Table 7. Band gap of some solids
Material	$E_g$ (eV)
LaRh₃Si₂	0
CuRh₂Se₄	0
Rh₃Bi₁₄	0
RhSe₃	0.7
GdRh₃C	0
ThRh₃	0